Table 8. Band-gap energy of some solids
Material	Eg (eV)
CsHf0.5W1.5O6	3.5
CsZn0.25W1.75O6	3.5